Measured properties

Q: What ordered moment has been measured for Sr2ErRuO6 (P21/c, powder, for Er, 4.2 K)?
A: 4.59 μB.

Q: What ordered moment has been measured for SrCo1.7Ni0.3As2 (I4/mmm, for Co, 2 K)?
A: 0.165 μB.

Task: give the experimental result for Ca3Ru2O7 (Cmc21, give or take 0.2, at 3.5 K, by neutron diffraction, on a single crystal, for Ru).
Answer: ordered moment 1.8 μB

Task: give the experimental result for CeMnGe (P4/nmm, powder, for Mn, 295 K).
Answer: ordered moment 2.3 μB

Q: What ordered moment has been measured for PrRuGe (P4/nmm, for Pr)?
A: 2.39 μB.

Task: give the experimental result for UCr2Si2C (P4/mmm, tetragonal CeCr2Si2C-type, for Cr, 300 K).
Answer: ordered moment 0.6 μB

Q: What ordered moment has been measured for K2FeCu3S4 (I4/mmm, powder, tetragonal ThCr2Si2 type, for Fe, 1.7 K)?
A: 3.02 μB.

Task: give the experimental result for NaMnO2 (C2/m, for Mn).
Answer: ordered moment 2.92 μB

Q: What ordered moment has been measured for NbMnP (Pnma, orthorhombic Pnma, for Mn)?
A: 1.2 μB.

Task: give the experimental result for CuWO4 (P-1, for Cu).
Answer: ordered moment 0.67 μB

Q: What ordered moment has been measured for Fe3Se4 (C2/m, powder, monoclinic Cr3S4 type, for Fe, 4.2 K)?
A: 2.27 μB.

Task: give the experimental result for CeNiC2 (Amm2, orthorhombic CeNiC2 type, for Ce).
Answer: ordered moment 0.25 μB

Task: give the experimental result for Al8Fe4U (I4/mmm, the antiferromagnetic component of a canted Fe moment, at 4.2 K, by neutron diffraction, on a single crystal, for Fe).
Answer: ordered moment 1.08 μB

Task: give the experimental result for CePd2Ge2 (I4/mmm, at 1.8 K, by neutron diffraction, on a polycrystal, for Ce).
Answer: ordered moment 0.85 μB

Q: What ordered moment has been measured for NpGa2 (P6/mmm, for Np)?
A: 2.39 μB.

Task: give the experimental result for MnC2(SN)2 (C2/m, powder, for Mn, 1.5 K).
Answer: ordered moment 4.02 μB

Task: give the experimental result for Cd2Os2O7 (Fd-3m, by neutron diffraction, for Os).
Answer: ordered moment 0.59 μB

Q: What ordered moment has been measured for NdMnSi (Pmmn, powder, for Nd, 2 K)?
A: 2.59 μB.

Task: give the experimental result for CeRhIn4.9Sn0.1 (P4/mmm, tetragonal HoCoGa5-type, for Ce).
Answer: ordered moment 0.58 μB

Q: What ordered moment has been measured for FeB (Pnma, for Fe, 4 K)?
A: 1.1 μB.

Task: give the experimental result for HoInAu (P-62m, give or take 0.1, at 1.5 K, by neutron diffraction, on a polycrystal, for Ho).
Answer: ordered moment 6 μB

Q: What ordered moment has been measured for LaFeO3 (Pnma, at 110 K, by neutron diffraction, on a polycrystal, for Fe)?
A: 4.4 μB.

Task: give the experimental result for Ba2LuRuO6 (Fm-3m, by neutron diffraction, for Ru).
Answer: ordered moment 2.06 μB

Task: give the experimental result for Fe2.05Ti0.95O4 (Fd-3m, for Fe, 4.2 K).
Answer: ordered moment 4.2 μB